Some typical values of the band gap are 2.08 eV for AgAsS2, 2.57 eV for CuLa3GeS7, 1.41 eV for Sn3Se5S, 2.05 eV for Mg2SnS4, 2.6 eV for Tl2Ge2S5, 2.0 eV for HgIn2S4, 0 eV for MnNb3S6, 2.5 eV for MgYb2S4, 1.9 eV for InS and 1.1 eV for BiS2.